compound & method & value [Ta atoms per formula unit] \\
\hline
BaSnO3 (Pm-3m, polycrystal): Solubility limit of Ta on the Sn site (not the Ba site) of BaSnO3: the nominal x in BaSn1-xTaxO3-δ at which the cubic lattice parameter, having risen almost linearly with x, stops changing (x tried in steps of 0.05 up to 0.20; Ba2SnO4 appears beyond the limit) & experiment & 0.15 \\